| Material | Band gap (eV) |
|---|---|
| Sb2Os | 0.2 |
| SrCu2Sb2 | 0 |
| EuRu4Sb12 | 0 |
| NaSb | 0.82 |
| FeSb2Te | 0.27 |
| BaGa2Sb2 | 0.35 |
| Sr2InSbO6 | 4.2 |
| SbI3 | 2.3 |
| Pb3Sb8S15 | 1.6 |
| U3Sb4Rh3 | 0 |